compound, source, unit cell
"Ta7Fe3B8 (P6/mmm, 295 K)", measured, "a = 8.279 Å, c = 3.293 Å, 10.86 Å³ per atom"
"C22H18Cl2N2Pd (P-1, 200 K)", measured, 11.11 Å³ per atom
CdPd3O4 (Pm-3n), measured, "a = 5.742 Å, 11.83 Å³ per atom"
CaFe2As1.95P0.05 (I4/mmm), measured, "a = 3.901 Å, c = 11.748 Å"
"BiTe (P-3m1, powder)", measured, a = 4.433 Å
C2S3N2 (Pnma), measured, "a = 10.06 Å, b = 12.715 Å, c = 4.24 Å, 19.37 Å³ per atom"
SmFe5.7Ga6.3 (Immm), measured, a = 5.088 Å
Ag2SeO3 (P21/c), measured, "a = 4.854 Å, b = 10.332 Å, c = 6.956 Å"